Some typical values of the band gap are 2.21 eV for gadolinium orthoferrite and 3.21 eV for Ti0.995V0.005O2.